Ce₅Si₃ is a metallic conductor, and has no bandgap. Ba0.42Sr0.58Si2 is a semiconductor with a bandgap of 1.17 eV. U₃Si₂ is metallic, so its bandgap is 0 eV. ZrRhSi has a bandgap of 0 eV. It is a metal.